RuS1.96 is a semiconductor whose band gap is 1.38 eV. CsCdAuS2 possesses a band gap of 3.06 eV. How wide is the band gap in Li4GeS4? It's 4.13 eV. BaAu2S2 has a 2.49 eV band gap. Consider S, which has a band gap of approximately 2.6 eV. The band gap of SnS0.8Se1.2 (1.53 eV) is narrower than that of EuCdGeS4 (2.5 eV). The accepted value for the band gap of HgIn2S4 is about 2.0 eV. What is the band gap of Eu2MnGe2S6O? It is 2.34 eV. For CdSnSCl2, the band gap is approximately 2.87 eV.